Bandgap
- ZnEuGeS4: 2.26 eV
- Eu(ZnAs)2: 1.12 eV
- EuRhIn: 0 eV
- EuCu2SnSe4: 1.55 eV
- CsEuAsS3: 2.0 eV
- Eu(MgBi)2: 0.3 eV